How wide is the band gap in lanthanum(III) iodide? It's 3.3 eV. The valence and conduction bands of cesium iodide are separated by approximately 6.2 eV.